Consider CuInSnSe4, which has a band gap of 0.71 eV.

For Li2BaSnSe4, the band gap is 2.18 eV.

With a band gap of 2.5 eV, Pb2.2Sn0.8O4 is a semiconductor.

Another example is ZnSnP14, with a band gap of 1.6 eV.

Consider SnS0.3Se0.7, which has a band gap of 0.91 eV.

For K2Ag2SnS4, the band gap is 2.66 eV.

Sm is metallic, so its band gap is 0 eV.

With a band gap of approximately 5.0 eV, Sm2O3 is a wide-gap material.

Consider Sm2Ti2S2O5, which has a band gap of 2.0 eV.

Consider Sm2Te3, which has a band gap of 0.7 eV.